Consider CsPbBr1.5Cl1.5, which has a band gap of about 2.72 eV.

Hg3S2Cl2 is characterized by a band gap of approximately 2.56 eV.

The valence and conduction bands of Cs2SnCl5.11Br0.89 are separated by about 4.42 eV.

CsSnCl0.3Br2.7 is a semiconductor whose band gap is about 1.87 eV.